Band gap
- ZnGeN2: 3.3 eV
- Cu1.95Zn1.1Sn0.96Se4: 1.01 eV